gallium selenide
Gap: 2.05 eV

Ga2Mo2C
Gap: 0 eV